Reported measurements

In the laboratory, Ni2MnGa (Fm-3m, roughly, from L2₁ to B2 order) shows an order-disorder temperature of 1100 K.